The bandgap is 4.0 eV for Ta₂O₅, 2.05 eV for KAl0.33Te1.67O6, 0.22 eV for SrPd₃O₄, 5.4 eV for Tm₂O₃, 2.69 eV for ZnBi₁₂O₂₀ and 4.39 eV for Cd₃Se₃O₁₀.